What is the band gap of LaSi10? It has none, as it is a metal.

How wide is the band gap in silicon diphosphide (SiP2)? It's 2.0 eV.

NiPtSi is a metallic conductor, and has no band gap.

The valence and conduction bands of Al2(FeSi)3 are separated by approximately 0.18 eV.

For IrSi3As3, E_g = 1.2 eV.

What is the band gap of W3Si? It has none, as it is a metal.